The band gap is 1.55 eV for calcium manganese oxide and 1.9 eV for BaMnSnS4.